Measured properties

[measured] BeS (F-43m, powder, 295 K): Pressure at which zinc-blende BeS begins to transform to the NiAs structure on increasing pressure at room temperature (gold-calibrated run, no pressure medium): value = 59 GPa